Gd4O4Se3's forbidden gap is around 1.46 eV. E_g(Y4O4Se2.83) = 1.28 eV. The forbidden gap of RhSe2 is 0.6 eV. What is the forbidden gap of Ta2Se? It has none, as it is a metal. CdCr2Se4 is known to have a forbidden gap of 1.3 eV. The accepted value for the forbidden gap of TlFeSe2 is around 0.68 eV. AgAlP2Se6's forbidden gap is about 2.42 eV. Another example is Sn2P2Se6, with a forbidden gap of around 1.73 eV. E_g(Li2BaSiSe4) = 2.47 eV. Consider GaTe0.6Se0.4, which has a forbidden gap of approximately 1.78 eV.